Ca3Ti2O7
Gap: 3.94 eV

Ti3Au
Gap: 0 eV

BaTi(PO4)2
Gap: 3.8 eV

Zr0.2Ti0.8S3
Gap: 1.19 eV